Eg(tin(II) oxide (SnO)) = 0.7 eV.

Consider zinc tantalate, which has a band gap of 4.36 eV.

For Ga1.2In0.8O3, the band gap is around 3.82 eV.

Hexavanadium tridecaoxide possesses a band gap of 0.12 eV.

What is the band gap of samaria (Sm₂O₃)? It is 5.0 eV.

Lithium metagermanate is an insulator. Its band gap is around 6.0 eV.